Laboratory data

| compound | unit cell, measured |
|---|---|
| C6H10N16O12 (P21/c, 173 K) | a = 16.83 Å, b = 12.04 Å, c = 8.75 Å |
| Na2CoP2H2O6 (Pnma) | a = 12.09 Å, b = 5.4 Å, c = 9.12 Å, 11.4 Å³ per atom |
| NbCoB2 (Pnma) | a = 6.06 Å, b = 3.13 Å, c = 8.21 Å, 9.7 Å³ per atom |
| Pb0.939Sr0.061Te (Fm-3m, rock salt) | a = 6.49 Å |
| BaPt (P63/mmc, 293 K) | a = 5.06 Å, c = 5.42 Å, 30.0 Å³ per atom |
| NdMnSi2 (Cmcm, powder) | a = 4.07 Å, b = 17.49 Å, c = 4.02 Å |
| RbNaH6C6O7 (P-1, 300 K) | 11.2 Å³ per atom |
| Ca3.25Tm0.75Bi3 (I-43d, cubic anti-Th3P4, 200 K) | a = 9.54 Å |